Sr₁₈Ge₉O₅S₃₁ (Eg = 3.61 eV) is a wide-gap material.

Take the band gap of KGaGeSe₄ to be around 2.32 eV.